Some typical values of the band gap are 0 eV for Ta, 3.68 eV for SmTaO₄, 2.21 eV for Rb₃Ta₂AsS₁₁, 0.53 eV for TaFeSb, 4.7 eV for Sr₂YTaO₆ and 0 eV for Ga₂SnTa₅.